Some typical values of the forbidden gap are 3.1 eV for Al2Se3, 1.26 eV for Tl2SnHgSe4, 1.41 eV for Cu2.10Zn1.02Ge0.77Si0.20Se4, 4.77 eV for K2Cd(SeO3)2, 0.9 eV for FeSe2, 4.1 eV for Pb2Ge(SeO3)4, 0 eV for LaSe, 0.84 eV for KBiSe2 (alloy), 1.74 eV for CdSe and 1.45 eV for Ba2As2Se5.